Table 3. Bandgap of some solids
Material	Eg (eV)
SrFBiS2	1.07
Hg4BiS2Cl5	2.52
lutetium bismuthide	0
potassium bismuthate	2.04